formula & method & unit cell \\
\hline
Cs2SO4 (Pnma) & experiment & a = 8.239 Å, b = 6.256 Å, c = 10.937 Å, 20.13 Å³ per atom \\
BaSn0.666Sc0.334O2.833 (Pm-3m, 295 K) & experiment & a = 4.135 Å \\
C8H8O2S2 (P-1, 293 K) & experiment & a = 4.032 Å, b = 5.717 Å, c = 9.626 Å \\
LuAlB4 (Cmmm, 298 K) & experiment & a = 7.289 Å, b = 9.286 Å, c = 3.504 Å \\
GdH2NO5 (P21, 296 K) & experiment & 10.11 Å³ per atom \\
C22H12S (P21, 298 K) & experiment & 9.98 Å³ per atom \\
Er4Ti(SeO)4 (C2/m, powder, 295 K) & experiment & a = 15.499 Å, c = 9.545 Å \\
LuAl3 (Pm-3m, nanostructure, 295 K) & experiment & a = 4.192 Å \\
AsH4NO2 (P21/c, 100 K) & experiment & 9.55 Å³ per atom \\
In0.964Pd1.892Cu1.144 (I4/mmm) & experiment & a = 4.093 Å, c = 7.178 Å \\
ScSi2Rh (Pnma) & experiment & a = 6.292 Å, b = 4.025 Å, c = 9.517 Å, 15.06 Å³ per atom \\
Fe10Ni3Pt7 (P4/mmm) & experiment & c = 3.675 Å \\
C2ON5 (P212121, 100 K) & experiment & a = 8.105 Å, b = 8.561 Å, c = 11.338 Å, 12.29 Å³ per atom \\
NaSc(CrO4)2(H2O)2 (C2/c, monoclinic kröhnkite-type chain structure F1, 293 K) & experiment & a = 14.505 Å, b = 5.563 Å, c = 10.763 Å \\
ErPt2 (Fd-3m) & experiment & a = 7.575 Å, 18.11 Å³ per atom \\
CsAs (P-62m) & experiment & a = 12.197 Å, c = 10.463 Å, 37.44 Å³ per atom \\